Cs2Tl2Cl6 has an energy gap of 2.5 eV. Take the energy gap of NiCl2 to be 4.7 eV. $E_g$(NaBi3O4Cl2) = 3.04 eV. SmOCl is known to have an energy gap of 4.74 eV.